compound, source, ordered moment [μB]
"Co4Nb2O9 (P-3c1, the larger of two Co sites' moments, at 5 K, by neutron diffraction, on a powder, for Co)", experimental, 2.52
"Ru2FeSn (Fm-3m, powder, for Fe, 15 K)", experimental, 3.16
"UTl3 (Pm-3m, for U)", experimental, 1.6
"CaV2O4 (P21/c, monoclinic distorted CaFe2O4-type, for V, 6 K)", experimental, 0.97